CeRh3C is a metal, with no forbidden gap.

For C18H42Bi2I9N3, the forbidden gap is 2.02 eV.